| Crystal | $E_g$ (eV) |
|---|---|
| CsCdYSe3 | 2.54 |
| Eu(CdP)2 | 1.23 |